The band gap is 0 eV for CePtSi3, 0 eV for CePt3Si, 0 eV for PtSb, 0 eV for U2PtC2, 0 eV for GeLaPt, 0 eV for PtSn, 0 eV for UPt2Ge2, 2.3 eV for Li2PtO3, 0 eV for PuB2C and 0 eV for PuP.